Rb₃AuP₂Se₈ possesses a band gap of approximately 2.22 eV.

The band gap of LiMgP is about 2.43 eV.

Another example is P (black), with a band gap of 0.3 eV.

TlDyP₂Se₆ is characterized by a band gap of 2.03 eV.

Take the band gap of Eu₃InP₃ to be 0.5 eV.

Cd₃P₂ is a semiconductor whose band gap is 0.55 eV.